How wide is the band gap in CrNbO4? It's about 2.39 eV.

HfNb has no band gap: it is a metal.